CsB3O5
Band gap: 7.42 eV

YB2Ru3
Band gap: 0 eV

B2Ir3La
Band gap: 0 eV

HfB
Band gap: 0 eV

Nb3B2
Band gap: 0 eV

KZn2BO3Br2
Band gap: 5.93 eV